| Material | Band gap (eV) |
|---|---|
| C18H14N2O2S2 | 2.46 |
| C4H19Cs19Hg7N4Se19 | 2.1 |
| NaH3(SeO3)2 | 4.95 |
| C18H42Bi2I9N3 | 2.02 |
| magnesium cobalt hydride (Mg2CoH5) | 2.0 |
| NH4Be2BO3F2 | 8.12 |
| CuH3C4IN | 2.28 |
| titanium hydride | 0 |
| naphthalene (C10H8) | 5.0 |
| C4H4N6O5 | 2.45 |